Some typical values of the bandgap are 4.3 eV for K3WO3F3, 0 eV for MoWC2, 0.98 eV for Mo0.91W0.09Te2, 0 eV for WB2, 9.3 eV for Xe, 0 eV for Y3Os4Ge13, 4.7 eV for Y2O2S, 0 eV for Y3Co, 0 eV for YNi5 and 0 eV for Y3Pd.